LaRhGe₃ is metallic, so its energy gap is 0 eV.

The energy gap of Ce₂Rh₃Si₅ is 0 eV, as it is metallic.

For B₄NdRh₄, the energy gap is zero.

RhZr₂ has no energy gap: it is a metal.